Reported measurements

As measured, TeO2 (P43212, 0 K) is found to have an elastic constant C33 of 115.6 GPa.

As measured, VSi2 (P6222) is found to have an elastic constant C33 of 422.3 GPa.